Nb0.1Ti0.9 is metallic, so its forbidden gap is 0 eV. Columbium has a forbidden gap of 0 eV. It is a metal. Strontium pyroniobate (Sr2Nb2O7) has a 3.9 eV forbidden gap. Triniobium octachloride has a forbidden gap of about 1.12 eV.